C3H3N2S (C2/c, 298 K) | measured | unit cell 10.49 Å³ per atom